C16H24Cl4CuN2
Band gap: 2.53 eV

Cu3YSe3
Band gap: 0.88 eV